Take the energy gap of KYGeS4 to be 3.15 eV.

Consider Mg2Ge, which has an energy gap of 0.54 eV.

SrGeOS2 has an energy gap of about 3.9 eV.

The conduction band of Gd2MoO6 lies 3.28 eV above its valence band.